formula	unit cell (measured)
Rb2KFeF6 (Fm-3m, 293 K)	a = 8.87 Å
NaTiSe4 (P21/c)	23.9 Å³ per atom
SrIr2B2 (Fddd)	a = 10.72 Å
NiMoO4 (C2/m, 298 K)	a = 9.57 Å, b = 8.73 Å, c = 7.65 Å
LuCd3 (Cmcm)	a = 7.14 Å, b = 10.52 Å, c = 4.77 Å, 22.4 Å³ per atom
C5H8O3N4 (P32, 150 K)	a = 6.16 Å, c = 16.97 Å, 9.3 Å³ per atom
MnO2 (Pnma)	a = 9.32 Å, b = 2.85 Å, c = 4.45 Å, 9.9 Å³ per atom
LaCrO3 (Pnma, 11 K)	a = 5.47 Å, b = 7.75 Å, c = 5.51 Å, 11.7 Å³ per atom
Ba3Sc2O5Cu2Se2 (I4/mmm, powder, layered 32522 type)	a = 4.18 Å, c = 27.71 Å
Ce2TeO2 (I4/mmm)	a = 4.07 Å, c = 12.9 Å, 21.4 Å³ per atom
MnV (Pm-3m, powder)	a = 2.9 Å
NaNbCl6 (P21/c)	26.0 Å³ per atom
LaSrMnO4 (I4/mmm, 295 K)	a = 3.8 Å, c = 13.18 Å
GeI4 (Pa-3)	a = 11.89 Å, 42.0 Å³ per atom
C28H32CdO9 (C2, 295 K)	9.7 Å³ per atom
TaAs2 (C2/m, powder, monoclinic C2/m)	a = 9.34 Å, b = 3.39 Å, c = 7.76 Å
C8H4N4NaNiO2S4 (P21/c, 230 K)	14.0 Å³ per atom
SrHoCuTe3 (Cmcm, 293 K)	c = 11.25 Å
Pb0.937Ti0.063O1.063 (P4/nmm)	a = 3.97 Å, c = 4.98 Å
Cs2ZrCl6 (Fm-3m, powder, 300 K)	a = 10.43 Å
LaFe2Si2 (I4/mmm, powder)	a = 4.06 Å, c = 10.16 Å
GeH8N2OF6 (Pnma)	a = 8.87 Å, b = 9.29 Å, c = 7.4 Å, 8.5 Å³ per atom
In4Br7 (R-3m)	a = 7.58 Å, c = 46.58 Å, 35.1 Å³ per atom
Ba2V3O9 (P21)	a = 8.12 Å, b = 5.97 Å, c = 9.29 Å